Lu3NbO7 has a bandgap of 3.8 eV.

LuFe2O4 is characterized by a bandgap of 0.5 eV.

Lu(FeGe)2 has no bandgap: it is a metal.

For La3LuSe6, the bandgap is 1.26 eV.

What is the bandgap of Lu2O2Bi? It has none, as it is a metal.

With a bandgap of about 5.64 eV, Ba3Lu4O9 is an insulator.

Lu0.5Nd0.5VO4's bandgap is 3.65 eV.

For Lu2EuSe4, the bandgap is approximately 1.7 eV.

Lu2SiO5 is an insulator whose bandgap is around 6.6 eV.

LiBr (E_g = 7.6 eV) is an insulator.